For CrTa3S6, the forbidden gap is zero. Another example is cadmium gallium sulfide, with a forbidden gap of 3.44 eV. SnS0.8Se1.2 is a semiconductor. Its forbidden gap is 1.53 eV. Take the forbidden gap of CuGa3S5 to be around 2.4 eV. Another example is ZnYb2S4, with a forbidden gap of about 2.5 eV. For Cu0.675Ga0.62Ge0.365S2, Eg = 2.24 eV.